Europium selenide is a semiconductor with a band gap of 1.8 eV.

Take the band gap of EuErCuS₃ to be 1.93 eV.